NbO2
Band gap: 0.88 eV

Lu3Ga5O12
Band gap: 5.53 eV

Si6O3H6
Band gap: 2.6 eV

ZrSiO4
Band gap: 6.5 eV

KTaO3 (perovskite)
Band gap: 3.57 eV

Sr4V2(Se2O7)3
Band gap: 2.66 eV

MgBi2O6
Band gap: 1.8 eV

LiB3O5
Band gap: 7.78 eV

Sn3O4
Band gap: 2.9 eV

LiNb3O8
Band gap: 3.71 eV